The band gap of LaPt₄Ge₁₂ is 0 eV, as it is metallic.

LaPt₂B₂C is a metal, with no band gap.

Cs₂PtBr₆ is a semiconductor whose band gap is 1.88 eV.

CePtIn is a metal, with no band gap.